Table 9. Band gap of some solids
Material	E_g (eV)
ScBr3	3.5
Sc	0
ScP	1.1
Sr2ScO3F	5.38